compound, source, value [K]
"PtSe2 (P-3m1, nanostructure, 6 layers): Néel temperature (antiferromagnetic order, inferred from magnetoresistance hysteresis) of six-layer PtSe2 with about 5.5% of its Pt replaced by Fe, gated at -70 V to 8.9e13 holes per cm2", experimental, 25
"V (Im-3m, polycrystal): Melting temperature of vanadium at a pressure of about 246 GPa, reached by shock compression (approximate; the highest point of the measured melting curve, consistent with the Simon curve of static diamond-anvil data to about 100 GPa)", experimental, 5830
"Mn3GaN (Pm-3m): Width of the temperature window in which undoped Mn3GaN contracts on heating (x = 0, the reference of the series Mn3Ga1-xFexN)", experimental, 22
"V2O3 (R-3c): Transition temperature from the corundum paramagnetic metal to the antiferromagnetic insulator with V vacancies, V2-yO3 with y estimated as 0.014 (down from 160 K on cooling at y = 0)", experimental, 50
"V2O3 (R-3c): Néel temperature with V vacancies, V2-yO3 with y = 0.015 (down from 170 K at y = 0): first-order transition on cooling from the corundum paramagnetic metal to the monoclinic antiferromagnetic insulator", experimental, 55
"EuO (Fm-3m): Ferromagnetic Curie temperature of pure EuO, the x = 0 reference of the Eu1-xBaxO series", experimental, 69
"VO2 (P42/mnm, powder): Temperature of the structural transition between rutile VO2, stable above it, and the V-V dimerised monoclinic phase, mean of heating (357.8 K) and cooling (327.29 K), with 1% of the V replaced by Zr (mean 336.07 K undoped)", experimental, 342.55
"Cr2FeS4 (Fd-3m, polycrystal): Ferrimagnetic ordering (Néel) temperature with 4% of the Fe missing (nominal Fe0.96Cr2S4), down from 172 K in stoichiometric FeCr2S4", experimental, 170
"Mn3GaN (Pm-3m, powder): Neel temperature, below which cubic Mn3GaN goes from paramagnetic to noncollinear triangular (Gamma5g) antiferromagnetic order", experimental, 288
"Li2TiO3 (C2/c, powder): Approximate Li/Ti cation order-disorder temperature of Li2TiO3: the layered, cation-ordered monoclinic (beta, C2/c) phase is stable below it and the cation-disordered cubic rock-salt (gamma) phase above it", experimental, 1410
MgB2 (P6/mmm): Superconducting transition temperature of MgB2 with 2.9% of the Mg replaced by Fe (38.8 K undoped), experimental, 33.6
"Fe5Si3 (P63/mcm, polycrystal): Ferromagnetic Curie temperature of Fe5Si3 with 25% of its Fe replaced by Mn (367 K without Mn)", experimental, 288
"BaCo2(AsO4)2 (R-3): Néel temperature (long-range antiferromagnetic order) with all As replaced by P (x = 1, the isostructural end member BaCo2(PO4)2), in single crystals", experimental, 3.4
"Ni3(SnS)2 (R-3m): Ferromagnetic Curie temperature of Co3Sn2S2, the end member with all the Ni of Ni3Sn2S2 replaced by Co", experimental, 177
"Ba(AsIr)2 (I4/mmm): Approximate Curie temperature of short-range (cluster) ferromagnetic order in Ba(Co0.89Ir0.11)2As2, that is BaIr2As2 with 89% of the Ir replaced by Co; it is only about 1 K higher at 75-82% Co, and BaCo2As2 does not order down to 1.8 K", experimental, 13
"Re2NiO8 (P-3, powder): Curie-Weiss temperature of Ni(ReO4)2 from the high-temperature susceptibility (not an ordering temperature); positive means that the net exchange between Ni spins is ferromagnetic", experimental, 20.8
"CoTa2O6 (P42/mnm, powder): Néel temperature, below which the Co spins order antiferromagnetically with propagation vectors (±1/4, 1/4, 1/4) and lie in the Co-O planes", experimental, 6.6
"Mn2Sn (P63/mmc, polycrystal): Curie temperature (ferro- or ferrimagnetic to paramagnetic) of Ni2In-type Mn2Sn, melt-spun ribbon annealed at 550 degC", experimental, 264
"LaVO3 (Pnma): Neel temperature: on cooling, the paramagnet orders as a C-type antiferromagnet (V spins antiparallel within the Pnma ac planes, parallel along Pnma b); first-order transition, no G-type order seen", experimental, 136
"Fe5SiB2 (I4/mcm, powder): Spin-reorientation temperature (easy-plane ferromagnet below, easy c axis above) of undoped Fe5SiB2 from the anisotropy field against temperature, to within 10 K, the Ge-free reference for replacing Si by Ge", experimental, 190
"In (I4/mmm, polycrystal): superconducting transition temperature of In with 4.000 at.% Sn (pure In: 3.40 K)", experimental, 3.738
EuO (Fm-3m): Ferromagnetic Curie temperature of Eu1-xBaxO with x = 0.070 of the Eu replaced by Ba (pure EuO: 69 K), experimental, 61.3
"Cs2TeBr6 (Fm-3m): Temperature of the minimum of the liquidus and solidus of the continuous Cs2TeBr6-Cs2TeI6 solid solution, reached with 56% of the Br replaced by I", experimental, 732
"Na2Mn3Cl8 (R-3m): Temperature of the lower of two low-temperature heat-capacity peaks, marking a second magnetic transition (kind of order not determined in this work; later neutron diffraction found a change between two incommensurate antiferromagnetic states)", experimental, 0.6